Ni2MnGa is metallic, so its gap is 0 eV. Going from FeGa2.724Al0.276 to EuGa2Te4, the gap rises from 0.42 eV to 1.1 eV. The conduction band of LiGaTe2 lies about 2.31 eV above its valence band. In0.82Ga0.18As has a gap of 0.54 eV. Ga0.2In0.8Sb is a narrow-gap material whose gap is around 0.23 eV. With a gap of approximately 3.98 eV, Ga1.4In0.6O3 is a wide-gap material. Cu0.645Ga0.615Ge0.38S2 is known to have a gap of around 2.28 eV. GaNb4Se8 is characterized by a gap of 0.12 eV. UNiGa is a metallic conductor, and has no gap.